Reported measurements

- In0.8799Sn0.1201 (I4/mmm, 78 K): unit cell (measured) c = 5.042 Å
- Ce2I6O19 (Pnma, 193 K): unit cell (measured) a = 6.83 Å, b = 16.672 Å, c = 14.249 Å, 15.02 Å³ per atom